Table 7. Band gap of some solids
Material	Eg (eV)
Pb2Nb2Se4O15	3.15
GePb4Se5	0.35
Pb5Sb8S17	1.5
AuPb2	0